Values from experiment

Q: What effective paramagnetic moment has been measured for CeAgSb2 (P4/nmm, along c, up to 300 K, from a Curie–Weiss fit, on a single crystal)?
A: 2.51 μB.

Task: give the experimental result for AlPtU (P-62m, from the Curie–Weiss susceptibility, on a single crystal).
Answer: effective paramagnetic moment 2.85 μB

Q: What effective paramagnetic moment has been measured for PrSi (Pnma, along c, fitted from 100 to 300 K, from the magnetic susceptibility, on a single crystal)?
A: 3.65 μB.

Task: give the experimental result for TbMg2Cu9 (P63/mmc, a mean over directions, from the magnetic susceptibility, on a single crystal).
Answer: effective paramagnetic moment 9.8 μB

Q: What effective paramagnetic moment has been measured for Ce2PdGa12 (P4/nbm, along c, fitted above 100 K, from a Curie–Weiss fit, on a single crystal)?
A: 2.59 μB.